The energy gap of Cu2Sn3S7 (0.93 eV) is narrower than that of CuTe2Cl (1.2 eV). Cu3YTe3 is known to have an energy gap of 0.72 eV. The energy gap is 2.1 eV in Cu2O, against 1.44 eV in CuPb13Sb7S24. Take the energy gap of Ba3In2O5Cu2S1.5Se0.5 to be around 1.65 eV.